Table 4. Bandgap of some solids
Material	Eg (eV)
In6S7	0.64
Rb2Hg3Sn2S8	2.4
Na3PS4	4.05
Sn2S3	1.1
Na0.75Cu0.25In5S8	1.85
FeTa3S6	0